What is the band gap of HgI₂ (tetragonal)? It is approximately 2.13 eV.

AgHgAsS₃'s band gap is approximately 1.9 eV.

The band gap of mercuric oxide is 2.2 eV.

The conduction band of HgBi₂S₄ lies 1.41 eV above its valence band.

Cd0.2995Hg0.7005Te is characterized by a band gap of about 0.23 eV.

HgTlS₂ ($E_g$ = 1.28 eV) is a semiconductor.

Hg0.8Cd0.2Te is a narrow-gap material whose band gap is 0.17 eV.

$E_g$(Cd0.245Hg0.755Te) = 0.14 eV.

For MnHg, the band gap is zero.

Elemental mercury has a band gap of 0 eV. It is a metal.